Li6PS5I has a 3.91 eV band gap.

For CdSnSBr2, the band gap is approximately 2.72 eV.

Eu2MnGe2S6O has a 2.34 eV band gap.

Nd2SO2 ($E_g$ = 4.28 eV) is a wide-gap material.

CuRh2S4 has no band gap: it is a metal.

NiGa2S4 is a semiconductor with a band gap of around 1.5 eV.

The band gap in MnAs3H4S6N amounts to 2.08 eV.

Rb2Sn4S9 is known to have a band gap of about 2.56 eV.

Consider CdAl2S4, which has a band gap of around 4.2 eV.

Mo6S3Br6 has a 1.64 eV band gap.